When CaHoMn2O6 (Pnma) is measured, the unit cell is a = 5.469 Å, b = 7.453 Å, c = 5.307 Å.
Researchers measured AgH2C3N2 (P21/c, 298 K) and found that its unit cell is 11.56 Å³ per atom.
When Mo5P1.1B1.9 (I4/mcm, tetragonal Cr5B3 type, 300 K) is measured, the unit cell is a = 5.976 Å, c = 11.081 Å.
Researchers measured Ga41Mo8 (R-3, 300 K) and found that its unit cell is a = 14.019 Å, c = 15.054 Å, 17.43 Å³ per atom.
When SiNi2O4 (Fd-3m, 293 K) is measured, the unit cell is a = 8.045 Å, 9.30 Å³ per atom.
When NaCuUS3 (Cmcm) is measured, the unit cell is a = 3.924 Å, b = 12.793 Å, c = 10.268 Å.
When Cd2H4C4S3N6O4 (P21/c, 293 K) is measured, the unit cell is 12.44 Å³ per atom.
Researchers measured CeTl5Ni2N12O24 (Pn-3) and found that its unit cell is a = 10.55 Å, 13.34 Å³ per atom.
Researchers measured Zr2SN2 (P63/mmc) and found that its unit cell is a = 3.611 Å, c = 12.818 Å, 14.47 Å³ per atom.
When K6ZnS4 (P63mc, powder) is measured, the unit cell is a = 9.779 Å, c = 7.623 Å.
Researchers measured SiBi12O20 (I23) and found that its unit cell is a = 10.104 Å, 15.63 Å³ per atom.
When NdCoGe (P4/nmm) is measured, the unit cell is a = 4.14 Å, c = 6.785 Å, 19.38 Å³ per atom.